Laboratory data

Q: What unit cell has been measured for Li2SnO3 (C2/c, powder)?
A: a = 5.29 Å, b = 9.19 Å, c = 10.03 Å.

Q: What unit cell has been measured for Nb0.85Hf0.15 (Im-3m)?
A: a = 3.35 Å.

Task: give the experimental result for Al3Sc0.79Zr0.21 (Pm-3m).
Answer: unit cell a = 4.09 Å

Q: What unit cell has been measured for Na5Co2S5H (I4mm, powder)?
A: a = 9.13 Å, c = 6.22 Å.